{"formula": "KZnF3 (Pm-3m): Approximate Zn fraction x in KCu1-xZnxF3 above which the crystal is cubic with no long-range orbital order; with more Cu than this (over about 55% of the Zn sites) it is tetragonal and orbitally ordered", "source": "measured", "value [Zn fraction x in KCu1-xZnxF3]": 0.45}